Samarium dititanate possesses a bandgap of 3.5 eV.

What is the bandgap of SmHfO₂N? It is 2.85 eV.

The conduction band of Si₄Al₂O₂N₆ lies 6.2 eV above its valence band.

UFe₂Si₂ has no bandgap: it is a metal.